Table 2. Energy gap of some solids
Material	Eg (eV)
Zn0.9Mn0.1Ga2Se4	2.34
ZnSe0.5Te0.5	2.3